Gap
- ZnCr2Se4: 1.28 eV
- MoSe2: 1.1 eV
- La3LuSe6: 1.26 eV
- BaFe1.79Se3: 0.3 eV